Values from experiment

Measurements on Pb0.977Cd0.023Te (Fm-3m, (001) face, load 0.001 N, 295 K) yield a nanoindentation hardness of 0.911 GPa.